- FeSi (P213, 100 K): Energy of the resonant vibrational mode of Ir impurities in FeSi, with Ir in place of 4% of the Fe atoms (not Si), seen as a kink in the transverse acoustic branch: value (measured) 17 meV
- Ge(BiTe2)2 (R-3m, 4 K): Energy of the surface Dirac point relative to the Fermi level (positive = above it; not a band gap) with 40% of the Bi in GeBi2Te4 replaced by Sb, from the tunnelling dI/dV minimum; it is -280 meV without Sb: value (measured) 104 meV
- PbSe (Fm-3m, film, 295 K): Increase of the room-temperature band gap over that of PbSe when 17% of the Pb is replaced by Ge (alloy minus PbSe, both annealed films): value (measured) 55 meV
- SiC (P63mc, 6-layer polytype): Thermal ionisation energy of the neutral sulfur double donor (0/+) in 6H-SiC, as depth below the conduction band edge; the deepest of three reported levels: value (measured) 395 meV
- InP (F-43m, film): Zero-field 1s to 2p transition energy of the isolated shallow S donor in InP (peak P4, dilute limit); positive means the 2p state lies above the 1s ground state. It is about three quarters of the donor binding energy, not the binding energy itself: value (measured) 5.636 meV
- TiO2 (P42/mnm, 29.3 K): Thermal activation energy for a neutral (S = 1) oxygen vacancy in rutile to release one electron to the conduction band and become singly ionised, i.e. depth of the 0/+ donor level below the conduction band edge (positive = inside the gap); dilute limit, estimated from the decay temperature, range 50 to 75 meV: value (measured) 63 meV
- Si (Fd-3m): Depth of the ground-state donor level 1s(A1) of an isolated substitutional Bi atom below silicon's conduction-band minimum (binding energy, positive means inside the gap), dilute limit: value (measured) 70.98 meV
- YbMnSb2 (P4/nmm, 1.5 K): Nearest-neighbour in-plane Mn-Mn exchange times spin, S*J1, fitted to spin waves of the C-type antiferromagnet (H = sum of J Si.Sj, each pair once; positive is antiferromagnetic): value (measured) 28 meV
- Co3(SnS)2 (R-3m): Energy of the deepest of three resolved electronic bound states at a single sulfur vacancy in the top layer of the S-terminated (0001) cleavage surface, relative to the Fermi level (negative is below it, occupied). This is an electronic level, not a formation energy: value (measured) -322 meV
- GaSb (F-43m): Photon energy of a new below-gap cathodoluminescence peak that appears in lightly Ru-doped GaSb, in which the 777 meV native-acceptor emission of undoped GaSb disappears (an emission line, not the band gap): value (measured) 767 meV
- GaN (P63mc, film): Thermal ionisation energy of the Mg acceptor in GaN (level above the valence band top) at about 4e19 Mg per cm3 and about 5% compensation: value (measured) 185 meV
- CdS (P63mc): Binding energy of the isolated Cl donor in CdS: depth of its ground level below the conduction-band edge (positive means below the edge), dilute limit, uncertainty 0.2 meV: value (measured) 33 meV